Some typical values of the band gap are 0 eV for LaI2, 0 eV for La4Re6O19, 0 eV for LaNi, 0 eV for LaPt2B2C, 0 eV for LaPt2, 0.05 eV for LaPdBi, 0 eV for La3In, 2.28 eV for LaS0.254Se0.746F, 1.5 eV for LiInTe2 and 2.42 eV for Li2CoSnS4.